The gap in InF₃ amounts to approximately 8.2 eV.

The gap of PbSnF₄ is 3.5 eV.

LiF possesses a gap of 13.7 eV.

BaSF's gap is 2.7 eV.